With a forbidden gap of about 5.0 eV, Sr(SbO₃)₂ is a wide-gap material.

For CaCuO₂, the forbidden gap is 1.5 eV.